By experiment, one obtains for PH8C5N3O6 (P21/c, 150 K) a unit cell of 9.54 Å³ per atom.
By experiment, one obtains for CaV2O10 (P-1) a unit cell of 16.36 Å³ per atom.
Measurements on FeSiO3 (P21/c, powder, 293 K) yield a unit cell of a = 9.721 Å, b = 9.076 Å, c = 5.227 Å.
Measurements on ZrNBr (R-3m) yield a unit cell of a = 3.64 Å, c = 29.27 Å.